The bandgap is 1.53 eV for SnS0.8Se1.2, 1.39 eV for CdTl2SnSe4, 2.77 eV for BaHgSnS4 and 0.94 eV for AgInSnSe4.